GaNb4Se8 is a narrow-gap material whose band gap is approximately 0.12 eV. The band gap of GaSb (0.7 eV) is narrower than that of (Al0.11Ga0.89)2O3 (4.88 eV). CuGaTe2 ($E_g$ = 1.23 eV) is a semiconductor. Ga0.2In0.8Sb's band gap is 0.23 eV. AuGa2 is metallic, so its band gap is 0 eV.